Some typical values of the bandgap are 3.25 eV for Na2ZnGe2S6, 1.3 eV for CeTmS3, 2.49 eV for BaAu2S2 and 2.41 eV for Gd4GaSbS9.